Laboratory data

## Te2Mo (P21/m, 5.5 K): Local magnetic field at an implanted muon in MoTe2 in the trigonal prismatic 2H form (instead of P21/m) at 5.5 K; ascribed to a muon-induced moment, since 125Te NMR shows that 2H MoTe2 has no intrinsic magnetic order
Experimental results
value: 199.1 mT

## CdSiP2 (I-42d, along c, 77 K): Hyperfine splitting (magnitude, magnetic field along c) from each of the four equivalent 31P neighbours that share the unpaired spin of an isolated neutral Cu acceptor replacing Cd in CdSiP2; trace Cu, at 77 K
Experimental results
value: 5.1 mT